| Material | E_g (eV) |
|---|---|
| KYGeS4 | 3.15 |
| KClO4 | 6.0 |
| K2EuGeSe5 | 1.84 |
| KNb3O8 | 3.7 |
| K2Na2Sn3S8 | 2.38 |
| (K3I)SmB12(GaS4)3 | 2.35 |